What is the band gap of TaFe2? It has none, as it is a metal. FeSe2 has a 0.9 eV band gap. How wide is the band gap in UFe4P12? It's around 0.05 eV. FeP2 has a band gap of 0.37 eV. KBiFe2O5 exhibits a band gap of 1.6 eV. For Ca4Al2O6Fe2As2, the band gap is zero.